How wide is the band gap in zinc iodate (Zn(IO3)2)? It's 3.9 eV. CaV2O4 is known to have a band gap of 0.07 eV. Barium bismuth niobate (BaBi2Nb2O9) is a wide-gap material. Its band gap is about 3.3 eV. What is the band gap of iron vanadate (FeVO4)? It is around 2.1 eV.